Holmium hexaboride (HoB6) is metallic, so its band gap is 0 eV.

Pd3B is a metal (Eg = 0 eV).

For B4.3C, the band gap is approximately 2.09 eV.

Lanthanum platinum borocarbide is a metallic conductor, and has no band gap.

The band gap of Ru7B3 is 0 eV, as it is metallic.

Eg(calcium boride (CaB6)) = 1.0 eV.

Chromium monoboride has a band gap of 0 eV. It is a metal.

The accepted value for the band gap of BN (hexagonal) is approximately 5.96 eV.

Bi4B2O9 is known to have a band gap of 3.02 eV.

BiB2O4F is characterized by a band gap of around 4.43 eV.